CeNbO4 has a band gap of 3.25 eV. Ce2Rh3Si5 is a metallic conductor, and has no band gap. CeIr2B2 has a band gap of 0 eV. It is a metal. What is the band gap of CeRu3Si2? It has none, as it is a metal. How wide is the band gap in KCuCe2S6? It's approximately 1.8 eV. CeIrIn5 has no band gap: it is a metal.